Band gap
- tantalum monophosphide: 0 eV
- tantalum mononitride: 0 eV
- Ta3PbS6: 0 eV
- PRhTa: 0 eV